Table 6. Band gap of some solids
Material	Eg (eV)
Sr2TaInO6	3.84
Sr2CrNbO6	2.36
SrSnO3	4.16
Sr2CdTeO6	3.8